Cs₂Sn₂Br₃I₃ is characterized by a forbidden gap of about 1.56 eV. The accepted value for the forbidden gap of Cs₂PbI₂Cl₂ is 3.04 eV.